The band-gap energy is 3.38 eV for Ag₂MoO₄ and 3.35 eV for ZnO.